Energy gap
- Li4SnS4: 3.54 eV
- LiLaSiS4: 3.71 eV
- LiBr: 7.6 eV
- LiGe2N3: 4.16 eV
- LiIO3: 4.37 eV
- Li0.016Ni0.984O: 3.85 eV